Experimental results

compound	value (experimental) [mole fraction x]
ZrB2 (P6/mmm, polycrystal): Upper bound on the solubility of V on the Zr site of arc-melted ZrB2, as x in Zr1-xVxB2: the limit lies below this value, where c stops contracting and a second phase appears (x = 0.04 is single phase)	0.05